FeSi₂ is a semiconductor with a band gap of 0.85 eV.

What is the band gap of Fe? It has none, as it is a metal.

CaRbFe₄As₄ has a band gap of 0 eV. It is a metal.

The accepted value for the band gap of Y₃Fe₅O₁₂ is approximately 2.8 eV.

LuFe₂O₄ has a 0.5 eV band gap.

LiFeP₂O₇ is a semiconductor. Its band gap is approximately 2.58 eV.